Experiments find that CaAgSb (Pnma) has a unit cell of a = 7.71 Å, b = 4.59 Å, c = 8.39 Å, 24.7 Å³ per atom.
Experiments find that SrPbF6 (P42/mmc) has a unit cell of a = 5.21 Å, c = 8.96 Å, 15.2 Å³ per atom.